Ce2Sn5 has a band gap of 0 eV. It is a metal.

For Li2HgSnSe4, E_g = 1.93 eV.

The band gap of ErPd2Sn is 0 eV, as it is metallic.

Cu2.05Mn0.98Sn0.99Se4 exhibits a band gap of around 1.21 eV.

SnS1.7Se0.3 possesses a band gap of 1.87 eV.

CuSnCrS4 and TiSnO3 have band gaps of 0.9 and 1.82 eV, respectively.

Li2SnTeO6 is a wide-gap material whose band gap is around 4.0 eV.

The conduction band of Li2ZnSnS4 lies about 2.87 eV above its valence band.

The valence and conduction bands of CdSnP2 are separated by about 1.17 eV.